The band gap is 1.09 eV for EuZrS₃, 0 eV for zirconium monosilicide, 0 eV for zirconium dialuminide (ZrAl₂) and 0 eV for zirconium monoboride.